The band gap of K3AgSn3Se8 (1.8 eV) is narrower than that of Cs2SnI2Cl2 (2.62 eV). SnSe0.87S0.1I0.03 is a semiconductor whose band gap is approximately 0.93 eV. It takes approximately 1.5 eV to lift an electron across the band gap of Ti(SnO2)2. For tritin tetroxide (Sn3O4), $E_g$ = 2.9 eV. The band gap in Cs2SnCl2.57Br3.43 amounts to about 3.51 eV.